Values from experiment

When B13N2 (R-3m, polycrystal) is measured, the unit cell is a = 5.458 Å, c = 12.253 Å.

Researchers measured H5C5SN (P21/c, 223 K) and found that its unit cell is 11.14 Å³ per atom.

When NaMn0.5Sn1.5O4 (Pnma, 298 K) is measured, the unit cell is a = 9.481 Å, b = 3.138 Å, c = 11.198 Å.

When CrH10C2N2O4 (P212121, 293 K) is measured, the unit cell is a = 6.678 Å, b = 8.904 Å, c = 11.876 Å, 9.29 Å³ per atom.

When CuC2O2N9H5 (P21/c, 296 K) is measured, the unit cell is 11.02 Å³ per atom.

When PoO2 (Fm-3m) is measured, the unit cell is a = 5.687 Å, 15.33 Å³ per atom.

When Ti0.942Nb0.058O2 (P42/mnm) is measured, the unit cell is a = 4.606 Å, c = 2.966 Å.

Researchers measured CsZnFeF6 (Fd-3m) and found that its unit cell is a = 10.421 Å.

Researchers measured CaZnSi2O6 (C2/c, 298 K) and found that its unit cell is 11.10 Å³ per atom.

When Zn0.97Na0.03O (P63mc, film) is measured, the unit cell is a = 3.24 Å, c = 5.19 Å.

When C3H15PN6S (P63, 100 K) is measured, the unit cell is a = 9.121 Å, c = 7.11 Å, 9.85 Å³ per atom.

Researchers measured Cu3Sn (Cmcm, 293 K) and found that its unit cell is a = 5.519 Å, b = 47.768 Å, c = 4.332 Å, 14.27 Å³ per atom.

When NaS2 (I-42d) is measured, the unit cell is a = 9.597 Å, c = 11.789 Å, 22.62 Å³ per atom.

Researchers measured H2C3I2N2 (P41212, 296 K) and found that its unit cell is a = 6.887 Å, c = 28.275 Å, 18.62 Å³ per atom.

When Ca2Sb2O7 (Imma, powder, 298 K) is measured, the unit cell is a = 7.304 Å, b = 10.225 Å, c = 7.461 Å.

Researchers measured Ba2FeBiS5 (Pnma, powder, orthorhombic Pnma, 300 K) and found that its unit cell is a = 12.096 Å, b = 8.893 Å, c = 8.824 Å.

Researchers measured C22H19NOSe (P1, 100 K) and found that its unit cell is 10.32 Å³ per atom.

When Sm3RuO7 (Cmcm, 220 K) is measured, the unit cell is a = 10.749 Å, b = 7.312 Å, c = 7.439 Å, 13.29 Å³ per atom.

When Fe3O4 (Fd-3m) is measured, the unit cell is a = 8.394 Å, 10.56 Å³ per atom.

When TiBO3 (R-3c) is measured, the unit cell is a = 4.672 Å, c = 14.949 Å, 9.42 Å³ per atom.

When Re0.52W0.48B2 (P63/mmc) is measured, the unit cell is a = 2.908 Å, c = 7.608 Å.

When Sr(GaH)2 (P-3m1) is measured, the unit cell is a = 4.393 Å, c = 4.699 Å.

When Rh2CoSb (I4/mmm, tetragonal D022 Heusler) is measured, the unit cell is a = 4.039 Å, c = 7.105 Å.

Researchers measured BaAg2SnS4 (I222) and found that its unit cell is a = 6.885 Å, b = 7.122 Å, c = 8.136 Å.